Values from experiment

Ni2TiGa (Fm-3m, 298 K) | measured | formation enthalpy -170 kJ/mol